Measured properties

According to lab measurements, C6N4 (P21/c, 295 K) has a unit cell of b = 6.21 Å. According to lab measurements, Cu3GeS4 (C2/c, 296 K) has a unit cell of 28.57 Å³ per atom. According to lab measurements, W0.76Mo0.24C (P-6m2) has a unit cell of c = 2.83 Å. According to lab measurements, Sb4H2SO10 (Pca21) has a unit cell of a = 5.766 Å, b = 11.274 Å, c = 14.887 Å, 14.23 Å³ per atom. In the laboratory, CeYbO3 (Pnma, powder) shows a unit cell of a = 6.009 Å, b = 8.373 Å, c = 5.806 Å. According to lab measurements, YMnO3 (P63cm, polycrystal) has a unit cell of a = 6.146 Å, c = 11.401 Å. In the laboratory, TaFe1.3V0.7 (P63/mmc) shows a unit cell of a = 4.905 Å, c = 8.009 Å. In the laboratory, CuCrO2 (R-3m, polycrystal) shows a unit cell of a = 2.975 Å, c = 17.103 Å.